Europium(II) telluride has a bandgap of around 2.0 eV.

Eu(CdSb)₂ is characterized by a bandgap of about 0.52 eV.

CsZnErTe₃ has a 2.12 eV bandgap.

ErAgGe is metallic, so its bandgap is 0 eV.

ErPd₂Sn is a metal, with no bandgap.

EuErCuSe₃ has a 1.79 eV bandgap.